How wide is the band gap in SrLa2Ti3O10? It's around 3.14 eV. BaTi4O9 has a 3.7 eV band gap. Another example is Zn2TiO4, with a band gap of about 3.44 eV. What is the band gap of Fe2TiO5? It is 2.2 eV. What is the band gap of BaTiO3? It is 3.22 eV. MgTiO3 is known to have a band gap of 3.7 eV. What is the band gap of Ti3Se4? It has none, as it is a metal. Bi6Fe2Ti3O18 exhibits a band gap of 2.5 eV. TiCo is metallic, so its band gap is 0 eV. Eg(Sm2Ti2S2O5) = 2.0 eV.